The band gap is 0.24 eV for Mg3Sb1.2Bi0.8, 0.3 eV for AgBiTe2, 3.1 eV for Bi2Mo2O9, 1.23 eV for TlBiP2Se6, 2.75 eV for Bi2GaNbO7 and 2.1 eV for Bi2Fe4O9.